Band gap
- Cd0.277Hg0.723Te: 0.2 eV
- Cd0.2945Hg0.7055Te: 0.22 eV
- HgSb₄S₈: 1.68 eV
- Hg₃Te₂I₂: 1.93 eV
- HgI: 2.37 eV
- Cs₂HgSe₂: 2.9 eV
- Cd0.245Hg0.755Te: 0.14 eV
- HgMg₃: 0 eV
- Hg₃NbF₆: 0 eV
- TlHgCl₃: 2.74 eV